Eu3S4
Band gap: 1.7 eV

TlBiP2S6
Band gap: 1.81 eV

NdS
Band gap: 0 eV

Mo6S8
Band gap: 0 eV